Going from SnSe0.9Te0.1 to GeS0.15Se0.85, the band gap rises from 0.76 eV to 1.21 eV. Tl4GeSe4 (E_g = 1.6 eV) is a semiconductor. Al0.08In1.92Se3 possesses a band gap of 1.8 eV. The conduction band of cadmium phosphorus triselenide lies 2.28 eV above its valence band. Cs2MnP2Se6 (E_g = 2.19 eV) is a semiconductor.